La₂SnSe₅ possesses a bandgap of approximately 1.65 eV.

For LaVO₃, the bandgap is 1.1 eV.

La₂Mo₃O₁₂ is characterized by a bandgap of approximately 3.6 eV.

The bandgap of LaRu₂ is 0 eV, as it is metallic.

La₂Sb is a metal ($E_g$ = 0 eV).

What is the bandgap of LaMg₂? It has none, as it is a metal.